Experimental results

Experiment gives Bi2Pd (C2/m, from the heat capacity, on a single crystal) a Sommerfeld coefficient of 3.6 mJ/(mol K²).
Experiment gives NaSn2As2 (R-3m, by relaxation calorimetry, on single crystals) a Sommerfeld coefficient of 3.97 mJ/(mol K²).
Experiments find that NiTe2 (P-3m1, from the low-temperature heat capacity, on a single crystal) has a Sommerfeld coefficient of 4.59 mJ/(mol K²).
Experiment gives FeB4 (Pnnm, from the specific heat) a Sommerfeld coefficient of 10.2 mJ/(mol K²).
Experiment gives LuAl3 (Pm-3m, at low temperatures, by relaxation calorimetry, on a single crystal) a Sommerfeld coefficient of 4 mJ/(mol K²).
Experiment gives LaSnRh (P-62m, from the heat capacity, on a single crystal) a Sommerfeld coefficient of 11.15 mJ/(mol K²).
Experiments find that PdCoO2 (R-3m) has a Sommerfeld coefficient of 1.28 mJ/(mol K²).
Experiment gives TaS2 (P63/mmc, below a charge-density-wave transition at 76 K, on a single crystal) a Sommerfeld coefficient of 8.8 mJ/(mol K²).